Reported measurements

composition	unit cell (measured)
H6C6N3Cl (P21/c, 298 K)	11.21 Å³ per atom
Na2ZrSiO5 (P21/c)	12.52 Å³ per atom
H2C2NO (P21/c, 293 K)	9.72 Å³ per atom
EuNi12B6 (R-3m)	a = 9.551 Å, c = 7.408 Å, 10.27 Å³ per atom
Cu3BiS3 (P212121, powder, 300 K)	a = 6.706 Å
Cu8.229Pd1.625Sn3.146 (P63/m)	a = 7.379 Å, c = 7.966 Å
Ce2Si2O7 (P21/c, 298 K)	14.09 Å³ per atom
C24H24F6PS16 (P-1, 298 K)	12.77 Å³ per atom
Yb2S3 (R-3c, 293 K)	a = 6.74 Å, c = 18.148 Å, 23.80 Å³ per atom
RbCdCO3F (P-6m2, powder, hexagonal KCaCO3F-type, 300 K)	a = 5.21 Å
HoWClO4 (C2/m)	c = 6.833 Å
Fe4Ni5Pt (Fm-3m)	a = 3.627 Å
Hg2GeSe4 (I-4, 150 K)	a = 5.674 Å, c = 11.249 Å, 25.87 Å³ per atom
Rb2CoBr4 (Pnma, 200 K)	a = 9.691 Å, b = 7.63 Å, c = 13.278 Å, 35.06 Å³ per atom
Sr2Pb3 (P4/mbm)	a = 8.367 Å, c = 4.883 Å
Ba2NiWO6 (Fm-3m)	a = 8.064 Å, 13.11 Å³ per atom